Some typical values of the bandgap are 2.24 eV for Mn0.5Cd0.5S, 1.3 eV for CeYbS₃, 0.36 eV for Bi1.1Sb0.9Te2S, 3.18 eV for AgYSiS₄, 2.3 eV for Cu2Ga2.4ZnS5.6, 2.52 eV for C₃₀H₃₈N₂O₂S₂, 2.28 eV for LaS0.254Se0.746F, 1.7 eV for Cu2ZnSn0.5Si0.5S4, 2.26 eV for ZnEuGeS₄ and 2.5 eV for LaS1.86Se0.14.